The valence and conduction bands of Sr2MnGe2OS6 are separated by 3.2 eV.

SrNb2V2O11's gap is about 2.01 eV.

Take the gap of SrScCuS3 to be approximately 2.24 eV.

The accepted value for the gap of Sr4V2(Se2O7)3 is 2.66 eV.

The gap is 3.14 eV in SrLa2Ti3O10, against 1.42 eV in SrCuO2.